The valence and conduction bands of BeAl2O4 are separated by approximately 9.0 eV. Li2SrTa2O7's bandgap is 3.9 eV. NiMoO4 (C2/m) is characterized by a bandgap of approximately 2.2 eV. The bandgap of SnPbO3 (2.8 eV) is narrower than that of Cs2Nb4O11 (3.7 eV). The conduction band of Bi2OS2 lies around 0.99 eV above its valence band.